{"formula": "In2O3 (Ia-3, powder): Initial rise of the strong Ag Raman mode at 131 cm-1 with hydrostatic pressure at room temperature: linear term of a quadratic fit, data to about 30 GPa (quadratic term -0.02 cm-1/GPa^2); positive means stiffening", "source": "measured", "value [cm-1/GPa]": 1}
{"formula": "Mn0.02MoSe2 (P63/mmc, doped, 2H): A1g of Mn0.02MoSe2", "source": "measured", "value [cm-1/GPa]": 2.67}
{"formula": "ZrSiO4 (I41/a, polycrystal): Hydrostatic pressure slope of the reidite Bg Raman mode at 610.9 cm-1 (ambient), linear fit above 10 GPa at room temperature; positive means stiffening under compression", "source": "measured", "value [cm-1/GPa]": 1.96}
{"formula": "CdAl2S4 (I-4, 295 K): Linear pressure coefficient dω/dP at zero pressure (quadratic fit) of the B Raman mode at 94.9 cm-1 (TO and LO unresolved); positive means it stiffens under hydrostatic compression", "source": "measured", "value [cm-1/GPa]": 1.5}
{"formula": "ZnGa2Se4 (I-4, defect chalcopyrite, 300 K): A3 (third A mode), linear coefficient at zero pressure", "source": "measured", "value [cm-1/GPa]": 3.03}
{"formula": "AlN (P63mc, wurtzite, 300 K): A1 LO-TO splitting, uniaxial compression along c", "source": "measured", "value [cm-1/GPa]": 0.91}
{"formula": "MgTiO3 (R-3, powder, 295 K): Pressure slope of the Raman mode at 224 cm-1 (Mg translation, assigned Eg by the authors), linear fit from 0 to 12 GPa; positive means the frequency rises on compression", "source": "measured", "value [cm-1/GPa]": 1.587}
{"formula": "LiInCr4O8 (F-43m, powder, cubic breathing-pyrochlore spinel): Raman M8, A1 mode at 718 cm-1", "source": "measured", "value [cm-1/GPa]": 5.82}